Band gap
- trimanganese silicide: 0 eV
- manganese selenide (MnSe): 2.5 eV
- MnO2 (β): 0.26 eV
- TbMn2O5: 1.4 eV
- Li2MnSnSe4: 2.03 eV
- Mn0.55Zn0.45GeN2: 2.6 eV